Laboratory data

composition	value (measured) [kJ/mol H2]
NaF (Fm-3m, powder): Enthalpy of hydrogen release from NaF with half of its F replaced by H (NaH0.5F0.5), per mole of H2, at the middle of the desorption plateau, 450-520 °C; positive means heat is absorbed (uncertainty 5; pure NaH takes 117)	106